With a band gap of around 1.2 eV, ZnGaTe2 is a semiconductor.

What is the band gap of AgTe? It is around 0.73 eV.

The band gap of HfGeTe4 is about 0.6 eV.

Another example is ThTeO, with a band gap of around 1.45 eV.

What is the band gap of Ba2ZnTeO6? It is 3.52 eV.

The accepted value for the band gap of Ag2Te is 0.06 eV.